Table 1. Band gap of some solids
Material	Eg (eV)
LaGa₂	0
Al0.4Ga0.6Sb	1.16
LaGaO₃	4.4
(Al0.17Ga0.83)2O3	4.98
NdGa₂	0
CsGaSe₃	2.17
Ga0.878In0.122As0.113Sb0.887	0.58
GaTe0.6Se0.4	1.78
CeGa₂	0
Ga0.6In0.4Sb	0.4